Consider CuSe2Cl, which has an energy gap of 1.45 eV.

Consider Sr3Fe2Cl2O5, which has an energy gap of about 2.2 eV.